## HBr (Cmc21, 295 K): Pressure at which compressed HBr passes from the ordered Cmc2_1 phase III to phase IV, in which the hydrogen bonds are symmetric, at room temperature
Measured results
value: 39 GPa

## BaTiO3 (P4mm, powder, 290 K): Hydrostatic pressure (approximate) above which ferroelectric tetragonal BaTiO3 turns cubic on compression at 290 K, with c/a dropping from 1.004 to 1
Measured results
value: 2.6 GPa

## CaFe2As2 (I4/mmm, tetragonal to collapsed tetragonal, 300 K): tetragonal to collapsed tetragonal
Measured results
value: 1.7 GPa

## SmGdO3 (C2/m, powder, monoclinic B-type to hexagonal A-type, 300 K): B to A transition on compression
Measured results
value: 8.9 GPa

## NbOI2 (C2, ferroelectric (C2) to paraelectric (C2/m)): FE to PE, completion of transition on compression
Measured results
value: 6 GPa

## Li2CO3 (C2/c, powder): Hydrostatic pressure (compressive, not biaxial strain) at which monoclinic C2/c Li2CO3 begins its first-order transition to the hexagonal P63/mcm phase, on raising the pressure at room temperature
Measured results
value: 8.5 GPa

## Zr (Im-3m, polycrystal, 295 K): Pressure at which bcc (beta) Zr first appears from the hexagonal omega phase on quasi-hydrostatic compression at room temperature
Measured results
value: 34.9 GPa

## BaClF (P4/nmm, powder, 295 K): Zero-pressure bulk modulus, -dP/dlnV (positive: the cell shrinks under pressure), from a Murnaghan fit of cell volume against pressure up to about 21 GPa at room temperature, with dB/dP = 5.2; uncertainty 3 GPa
Measured results
value: 45 GPa

## Fe (Im-3m, 300 K): Elastic constant C66 = (C11 - C12)/2 of iron after the change from bcc to hcp (epsilon), under 15 GPa of pressure at 300 K; the value for the hcp phase itself, not a difference
Measured results
value: 153 GPa

## VSe2 (P-3m1, powder, 295 K): Approximate pressure at which 1T-VSe2 begins a first-order structural transition on compression at room temperature, to a phase indexed in this work as 3R (R-3m)
Measured results
value: 11 GPa

## PbF2 (Fm-3m, fluorite type (beta) to cotunnite type (alpha)): beta-PbF2 to alpha-PbF2, approximate
Measured results
value: 0.5 GPa

## CaSi2 (R-3m, 6-layer polytype, 295 K): Pressure at which rhombohedral (R-3m) CaSi2, compressed at room temperature, is found in the trigonal P-3m1 structure with simple AA stacking of Ca and buckled Si layers
Measured results
value: 7.6 GPa